Laboratory data

As measured, LuFe1.6Ni0.4Si2 (I4/mmm) is found to have a unit cell of a = 3.878 Å, c = 9.79 Å.